Reported measurements

By experiment, one obtains for ScV6Sn6 (P6/mmm, in the basal plane, 300 K) a resistivity of 150 μΩ cm. Measurements on Ba (Im-3m, polycrystal, 293 K) yield a resistivity of 33.2 μΩ cm. Measurements on ThAsSe (P4/nmm, along c, 300 K) yield a resistivity of 1791 μΩ cm. By experiment, one obtains for NbO (Pm-3m, 295 K) a resistivity of 21 μΩ cm. By experiment, one obtains for IrO2 (P42/mnm, rutile, in the basal plane, 300 K) a resistivity of 28 μΩ cm. By experiment, one obtains for InNi3 (P63/mmc, film, 90 nm, in the basal plane, 300 K) a resistivity of 201 μΩ cm. Measurements on YPd2Sn (Fm-3m, polycrystal, 300 K) yield a resistivity of 70.45 μΩ cm. By experiment, one obtains for Co0.96Pt1.04 (P4/mmm, film, 40 nm, 300 K) a resistivity of 30.2 μΩ cm. By experiment, one obtains for Fe0.965Pd4.035 (Fm-3m, 295 K) a resistivity of 59.5 μΩ cm. By experiment, one obtains for La(CoB)2 (I4/mmm, polycrystal, 300 K) a resistivity of 70 μΩ cm. Measurements on Nb (Im-3m, polycrystal, 273 K) yield a resistivity of 15.2 μΩ cm. By experiment, one obtains for VN (Fm-3m, 295 K) a resistivity of 85 μΩ cm. Measurements on LaCrSb3 (Pbcm, along c, 300 K) yield a resistivity of 85 μΩ cm. By experiment, one obtains for Bi2Ru2O7 (Fd-3m, film, 300 K) a resistivity of 430 μΩ cm. By experiment, one obtains for K (Im-3m, polycrystal, 293 K) a resistivity of 7.2 μΩ cm. Measurements on Eu (Im-3m, polycrystal, 295 K) yield a resistivity of 90 μΩ cm. By experiment, one obtains for Pt4.05Rh0.95 (Fm-3m, 295 K) a resistivity of 19 μΩ cm. Measurements on SrFeO3 (Pm-3m, film, 295 K) yield a resistivity of 750 μΩ cm. By experiment, one obtains for WTe2 (Pmn21, in the basal plane, 295 K) a resistivity of 580 μΩ cm. By experiment, one obtains for VAs (Pnma, powder, 300 K) a resistivity of 473 μΩ cm. By experiment, one obtains for CePtAl3 (I4mm, along c, 300 K) a resistivity of 84.1 μΩ cm. Measurements on Zn (P63/mmc, along c, at 273 K, on a single crystal) yield a resistivity of 5.59 μΩ cm. Measurements on Nb (Im-3m, film, bcc, 295 K) yield a resistivity of 17.8 μΩ cm. By experiment, one obtains for Cr2N (P-31m, film, 450 nm, in the basal plane, 295 K) a resistivity of 70 μΩ cm. Measurements on EuAu5 (P6/mmm, along c, 295 K) yield a resistivity of 10 μΩ cm. Measurements on LiC12 (P6/mmm, film, in the basal plane, 295 K) yield a resistivity of 14 μΩ cm. By experiment, one obtains for CoCr2Te4 (C2/m, 300 K) a resistivity of 5000 μΩ cm. Measurements on Co2MnGa (Fm-3m, film, 30 nm, L2_1 full Heusler, 300 K) yield a resistivity of 220 μΩ cm. Measurements on Ti3AlCN (P63/mmc, 300 K) yield a resistivity of 40 μΩ cm. Measurements on CoNi2S4 (Fd-3m, 295 K) yield a resistivity of 400 μΩ cm. Measurements on CaFeAsF (P4/nmm, along c, 295 K) yield a resistivity of 230000 μΩ cm. By experiment, one obtains for Ta (P42/mnm, film, 295 K) a resistivity of 173 μΩ cm.